K2SnAs2S6 is known to have a bandgap of 1.89 eV. The valence and conduction bands of In6S7 are separated by 0.64 eV. Ti3S is a metal ($E_g$ = 0 eV). The bandgap of Mo6S8 is 0 eV, as it is metallic.